Take the band gap of Pb19As26S58 to be about 1.59 eV. PbGa4S7 has a band gap of approximately 3.08 eV. $E_g$(Pb2VO2(SeO3)2Cl) = 2.41 eV. AuPb3 is a metal ($E_g$ = 0 eV).